Sr2Si5N8
Band-gap energy: 4.68 eV

TaReSi
Band-gap energy: 0 eV